Some typical values of the bandgap are 1.31 eV for MnV2O6, 2.7 eV for CeTi2O6, 3.28 eV for ErCrO3 and 1.5 eV for CaCuO2.